Zn (P63/mmc, hcp, 300 K) | lab-measured | bulk modulus 63 GPa
MgCO3 (R-3c, calcite-type rhombohedral) | lab-measured | bulk modulus 111 GPa